The accepted value for the band gap of PdPS is 1.4 eV. Pb0.975Na0.025Se0.5S0.25Te0.25 has a 0.28 eV band gap.